KGd(WO4)2 is a wide-gap material with a bandgap of about 4.3 eV. The valence and conduction bands of Gd3Al5O12 are separated by about 5.87 eV. The conduction band of CaGdAlO4 lies 4.5 eV above its valence band. Consider Ba2GdSbO6, which has a bandgap of 4.46 eV.